Measured properties

composition & method & optical gap [eV] \\
\hline
WS2 (P63/mmc, monolayer, 2H monolayer, photoluminescence, 300 K) & experiment & 2.0 \\
CsNiI3 (P63/mmc, powder, diffuse reflectance) & experiment & 1.5 \\